Experimental results

Ti2.98Al0.964Si0.056 (P63/mmc) | lab-measured | unit cell a = 5.792 Å, c = 4.642 Å
CeIrGe3 (I4mm) | lab-measured | unit cell a = 4.409 Å, c = 10.032 Å
Co3Sn1.3In0.7S2 (R-3m) | lab-measured | unit cell a = 5.332 Å, c = 13.373 Å
LiBeH5CNF4 (C2/c, 293 K) | lab-measured | unit cell 8.47 Å³ per atom
MgBe2As2 (P-3m1, powder) | lab-measured | unit cell a = 3.781 Å
K2PtC4N4Cl2 (P21/c) | lab-measured | unit cell 20.15 Å³ per atom
DyNiSb (F-43m) | lab-measured | unit cell a = 6.308 Å, 20.92 Å³ per atom
H5C2N2O (P-1, 295 K) | lab-measured | unit cell 8.77 Å³ per atom
YbS2 (P4/nmm) | lab-measured | unit cell a = 3.842 Å, c = 7.747 Å, 19.06 Å³ per atom
NaAuS4O14 (P21/c, 153 K) | lab-measured | unit cell 14.28 Å³ per atom
BPO4 (P3121) | lab-measured | unit cell a = 4.46 Å, c = 9.9 Å, 9.48 Å³ per atom
Ta0.494Hf0.5Nb0.0055W0.0005C0.96 (Fm-3m) | lab-measured | unit cell a = 4.552 Å
CsH5C6O6Cl2 (P21/c, 293 K) | lab-measured | unit cell 13.11 Å³ per atom
Sn2Rh (I4/mcm) | lab-measured | unit cell a = 6.41 Å, c = 5.656 Å, 19.37 Å³ per atom
SmFeAsO (Cmme, powder, orthorhombic ZrCuSiAs-derived, 100 K) | lab-measured | unit cell a = 5.573 Å, b = 5.561 Å, c = 8.471 Å
U2Co2In (P4/mbm) | lab-measured | unit cell a = 7.361 Å
Ca0.6La0.4Ti0.6Fe0.4O3 (Pnma) | lab-measured | unit cell a = 5.49 Å, b = 7.734 Å, c = 5.46 Å
TlCrS2 (R3m) | lab-measured | unit cell a = 3.538 Å, c = 21.92 Å, 19.80 Å³ per atom
GaP (P63mc, nanostructure) | lab-measured | unit cell a = 3.842 Å, c = 6.335 Å
CuSe2O5 (C2/c, powder, monoclinic C2/c) | lab-measured | unit cell a = 12.272 Å, b = 4.856 Å, c = 7.975 Å
Cr1.1Fe0.9As (P-62m, 201 K) | lab-measured | unit cell a = 6.089 Å, c = 3.658 Å
GaAgP2Se6 (Pbca) | lab-measured | unit cell a = 7.473 Å, b = 12.169 Å, c = 22.484 Å, 25.56 Å³ per atom
Ge3Bi2Te6 (R3m) | lab-measured | unit cell a = 4.21 Å, c = 61 Å, 28.37 Å³ per atom
CeRh3Si2 (Imma, orthorhombic ErRh3Si2 type, 293 K) | lab-measured | unit cell a = 7.133 Å, b = 9.734 Å, c = 5.604 Å
EuCuSb (P63/mmc, hexagonal ABC-type layered, 300 K) | lab-measured | unit cell a = 4.513 Å, c = 8.546 Å
HoSI (Pmmn) | lab-measured | unit cell b = 5.313 Å
PH14AuC6Se2I2O2 (P-1, 296 K) | lab-measured | unit cell 14.79 Å³ per atom
HgPd (P4/mmm) | lab-measured | unit cell a = 3.026 Å, c = 3.702 Å, 16.95 Å³ per atom
C2H2O3N4 (P21/c, 250 K) | lab-measured | unit cell 10.39 Å³ per atom
Yb3TaO7 (Fm-3m) | lab-measured | unit cell a = 5.192 Å
H6CN4O (P21/c) | lab-measured | unit cell 8.21 Å³ per atom
Mg2NF (I41/amd) | lab-measured | unit cell a = 4.186 Å, c = 10.042 Å, 11.00 Å³ per atom